- BaNd2ZnS5 (I4/mcm, by neutron scattering): direction of the moments (lab-measured) along [110] and [1-10]
- KMnBi (P4/nmm, at 8.5 K, by neutron diffraction, on a powder): direction of the moments (lab-measured) along c